Experimental results

formula & method & value [eV] \\
\hline
Si (Fd-3m): Donor level in Co-doped Si, as its height above the valence-band maximum (E − Ev, positive into the gap); at most about 3e14 electrically active Co per cm3, lattice site not identified & experiment & 0.4 \\
C (Fd-3m): Photon energy of the zero-phonon line of the GR1 band, the internal optical excitation of the neutral carbon vacancy in diamond & experiment & 1.67 \\
CdTe (F-43m, film, 5 K): Band gap at 5 K (high-energy edge of the photoluminescence) of a (001) CdTe/ZnTe superlattice with 27 Å CdTe and 30 Å ZnTe layers, about 8 Cd planes and 10 Zn planes per period, grown on a Cd0.5Zn0.5Te buffer & experiment & 1.82 \\
TiSi2 (Fddd, film): Apparent activation energy for forming C54 TiSi2 from the C49 phase with 8 at.% Nb in the starting Ti film, down continuously from 3.8 eV without Nb (a kinetic barrier, not a transition enthalpy) & experiment & 2.5 \\
GaAs (F-43m, film, 300 K): Bowing parameter b (coefficient of x squared) of the direct gap of GaAs1-xPx at room temperature, from layers with x = 0.07 to 0.39 and literature end points; positive means the gap lies below the straight line from GaAs to GaP & experiment & 0.235 \\
AlCuSe2 (I-42d, film): Photon energy of a free-to-bound photoluminescence peak in CuAlSe2, tentatively assigned to the Se vacancy because it weakens after annealing in Se vapour. This is the optical transition energy between the defect level and a band edge, not a level depth or a formation energy & experiment & 2.66 \\
AgCl (Fm-3m): Photon energy of the narrow absorption band that dilute iodide on Cl sites adds at the absorption edge of AgCl, at low temperature (its strength is proportional to the iodide content) & experiment & 3.13 \\
ZnS (F-43m): Experimental deep acceptor level (0/-) of Cu substituting for Zn in zinc-blende ZnS, measured upward from the valence-band maximum, dilute Cu & experiment & 1.25 \\
AlN (P63mc, film): Low-temperature photoluminescence energy (band-to-band transition) of a (0001) GaN/AlN superlattice with equally thick GaN and AlN layers, for the thinnest layers of a series stated to run from 1.5 to 5 nm each (1.5 nm is about 6 cation planes); the energy falls as the layers thicken & experiment & 3.65 \\
TiC (Fm-3m): Activation energy of carbon self-diffusion in TiC0.887 at 1723-2553 K; the crystal already holds structural C vacancies, so this reflects C vacancy migration and is not a formation energy & experiment & 4.588 \\
SiC (F-43m, 3-layer polytype): Migration energy of interstitial Mn (carbon-coordinated tetrahedral site) in SiC, upper end of the 1.9-2.7 eV range estimated from the site changes of trace implanted Mn on annealing at 500-700 degC & experiment & 2.7 \\
WSe2 (P63/mmc): Depth below the conduction band minimum (positive = below) of the electron trap D1 in bulk 2H-WSe2, measured by DLTS and assigned to the Se vacancy's (0/-1) charge transition level by comparison with DFT & experiment & 0.14 \\
SrCl2 (Fm-3m): Formation enthalpy of one anion Frenkel pair (a Cl vacancy plus a Cl interstitial) in fluorite SrCl2, positive meaning it costs energy: upper end of the experimental range 1.6–1.8 eV & experiment & 1.8 \\
Ga (Cmce): Threshold energy for atomic displacement in gallium: the least recoil energy that creates a Frenkel pair (one Ga vacancy plus one Ga interstitial), ±1 eV. It is a kinetic threshold, not the pair's formation energy & experiment & 12 \\
SrTe (Fm-3m, powder): Electron affinity of the SrTe surface, not resolved by crystal face: energy of the vacuum level above the conduction-band minimum (positive means vacuum lies higher), from thermionic emission combined with conductivity & experiment & 2.4 \\
PbF2 (Pnma): Formation energy of one anion Frenkel pair (an F vacancy plus an F interstitial, vacancy site not resolved) in orthorhombic alpha-PbF2, from ionic conductivity; positive means that forming the pair costs energy & experiment & 1.12 \\